The conduction band of C18H10Cl2O2S2 lies about 2.08 eV above its valence band. C (diamond) (Eg = 5.47 eV) is an insulator. LaBrC is metallic, so its energy gap is 0 eV. For Ta4AlC3, the energy gap is zero.